Bandgap
- TeY: 0 eV
- Cs₂Cd₃Te₄: 2.45 eV
- AgInTe₂: 0.96 eV
- LaTe₃: 0 eV